Some typical values of the band gap are 0 eV for Be and 0 eV for Be22Tc.